How wide is the band gap in TiIrSb? It's 2.4 eV.

TiB is a metallic conductor, and has no band gap.

Ti70Nb30 is a metal (E_g = 0 eV).

Ti0.9688V0.0312O2 has a band gap of 3.22 eV.

Ti2Te2P is a metal, with no band gap.

Another example is Gd2Ti2O7, with a band gap of approximately 3.5 eV.